- LiNbO3 (R3c): Approximate peak wavelength of the new optical absorption band, below the host's band gap, that Rh doping introduces in LiNbO3 (Rh amount and site not stated in the abstract): value (experimental) 4880 A
- RbI (Fm-3m): Nearest-neighbour Rb-I distance in rock-salt RbI compressed to its transition pressure of 3.97 kbar (half the cubic lattice constant): value (experimental) 3.628 A
- Ti (P63/mmc, film): Cubic lattice constant of the Ti layers in a Nb-rich Ti/Nb multilayer whose layers are thin enough for Ti to turn from hcp to bcc, (011)-textured and coherent with bcc Nb (3.30 A); atom probe finds about 20 at.% Nb mixed into such bcc Ti layers: value (experimental) 3.3 A
- RuSe2 (Pa-3, nanostructure): Stacking-axis lattice constant c (two layers per cell) of metastable trigonal prismatic (2H) RuSe2, in nanosheets holding both 2H and 1T phases; the stable form is cubic pyrite with a = 5.92 Å: value (experimental) 12.58 A